| Crystal | Band gap (eV) |
|---|---|
| BaLa2Ti3O10 | 3.33 |
| LaIr5 | 0 |
| LaNb3O9 | 3.22 |
| Sr0.93La0.07TiO3 | 3.15 |
| La2TeO6 | 4.3 |
| La3Ga5.5Nb0.5O14 | 3.95 |